Li₂MnSnSe₄ is a semiconductor with a band gap of approximately 2.03 eV. With a band gap of 1.98 eV, Ga₂Se₃ (sphalerite) is a semiconductor. How wide is the band gap in CdIn₂Se₂S₂? It's around 1.95 eV. Iridium(IV) selenide (IrSe₂) is characterized by a band gap of around 1.0 eV. Copper aluminium diselenide (CuAlSe₂) is a semiconductor with a band gap of 2.67 eV. For Sn₃Se₅S, the band gap is about 1.41 eV. For Na₂GeSe₃, the band gap is 2.6 eV. Titanium diselenide (TiSe₂) is a narrow-gap material with a band gap of 0.08 eV. Going from silver chromium diselenide to antimony selenoiodide, the band gap rises from 0.5 eV to 1.7 eV.